CuH8C5NClO2F2 (Pnma, 296 K) by measurement -> unit cell a = 16.519 Å, b = 6.869 Å, c = 7.629 Å, 10.82 Å³ per atom
TmS (Fm-3m, film) by measurement -> unit cell a = 5.39 Å
RhAs (Pnma) by measurement -> unit cell a = 5.65 Å, b = 3.6 Å, c = 6.06 Å
CsAl3P6O20 (Aea2) by measurement -> unit cell a = 12.17 Å, b = 13.301 Å, c = 10.005 Å, 13.50 Å³ per atom
SrMo0.93Co0.07O4 (I41/a) by measurement -> unit cell a = 5.378 Å, c = 12.036 Å
H2C2N (Pna21, 210 K) by measurement -> unit cell a = 11.651 Å, b = 9.475 Å, c = 3.762 Å, 10.38 Å³ per atom
H16PdC6I2N2 (C2/c, 100 K) by measurement -> unit cell 10.84 Å³ per atom
Fe2SiO4 (Pnma, 296 K) by measurement -> unit cell a = 10.47 Å, b = 6.086 Å, c = 4.818 Å, 10.96 Å³ per atom
CsGdS2 (P63/mmc) by measurement -> unit cell c = 16.022 Å
GdInO3 (P63cm, 273 K) by measurement -> unit cell a = 6.33 Å, c = 12.334 Å, 14.27 Å³ per atom
Mg (P63/mmc) by measurement -> unit cell a = 3.234 Å, c = 5.253 Å, 23.79 Å³ per atom
C2H4N2NiS4 (P21/c) by measurement -> unit cell a = 8.962 Å, b = 9.825 Å, c = 11.28 Å
ThS (Fm-3m) by measurement -> unit cell a = 5.682 Å, 22.93 Å³ per atom
Al6C3N2 (R-3m) by measurement -> unit cell a = 3.248 Å, c = 40.03 Å, 11.08 Å³ per atom
GdPdAl (Pnma, 295 K) by measurement -> unit cell a = 6.967 Å, b = 4.448 Å, c = 7.759 Å
SrHCl (P4/nmm) by measurement -> unit cell a = 4.1 Å, c = 6.961 Å, 19.50 Å³ per atom
H9C5NO4 (Ibam, 295 K) by measurement -> unit cell a = 10.669 Å, b = 18.479 Å, c = 7.28 Å, 9.44 Å³ per atom
Re0.80Fe0.20 (P63/mmc) by measurement -> unit cell a = 2.72 Å, c = 4.39 Å
CH5O4N2SCl (P-1) by measurement -> unit cell 11.00 Å³ per atom
Zr2Ni (I4/mcm, powder, 303 K) by measurement -> unit cell a = 6.509 Å, c = 5.259 Å
Eu2SiS4 (P21/m, 100 K) by measurement -> unit cell 23.93 Å³ per atom
Ba3Ga2Ge4O14 (P321) by measurement -> unit cell a = 8.367 Å, c = 5.44 Å, 14.34 Å³ per atom
Er2AlSi2 (Immm) by measurement -> unit cell a = 4.011 Å, b = 5.719 Å, c = 8.529 Å
Li2RhO3 (C2/m, powder, 295 K) by measurement -> unit cell a = 5.121 Å, b = 8.847 Å, c = 5.101 Å
NdSBr (P21/c) by measurement -> unit cell b = 7.05 Å
Ni4N (Pm-3m, film, 20 nm) by measurement -> unit cell a = 3.745 Å
CoH5SeClO5 (Pnma, 293 K) by measurement -> unit cell a = 9.338 Å, b = 17.345 Å, c = 7.32 Å, 11.40 Å³ per atom
KBe2B3O7 (C2/c, 293 K) by measurement -> unit cell 10.75 Å³ per atom
Cu0.230Pd1.409Sn (P63/mmc) by measurement -> unit cell a = 4.362 Å, c = 5.571 Å
USO (P4/nmm, 100 K) by measurement -> unit cell a = 3.836 Å, c = 6.698 Å, 16.43 Å³ per atom
C3H7O2N (P212121, 293 K) by measurement -> unit cell a = 5.784 Å, b = 6.033 Å, c = 12.341 Å, 8.28 Å³ per atom
Tb3Mg0.5SiS7 (P63) by measurement -> unit cell a = 9.895 Å, c = 5.626 Å